| Crystal | Band-gap energy (eV) |
|---|---|
| KBiFe2O5 | 1.6 |
| KSrCO3F | 6.36 |
| KSnSb | 0.54 |
| K | 0 |
| KBiO3 | 2.04 |
| K2EuSiSe5 | 2.0 |
| KTaN2 | 2.5 |
| KClO3 | 8.0 |
| K0.3MoO3 | 0.15 |
| KYGeS4 | 3.15 |